The band gap of ZnHg₃S₂Cl₄ (2.65 eV) is narrower than that of Cs₂HgSe₂ (2.9 eV).